Table 9. Band gap of some solids
Material	$E_g$ (eV)
trinickel tetraselenide	0
PdSSe	0.65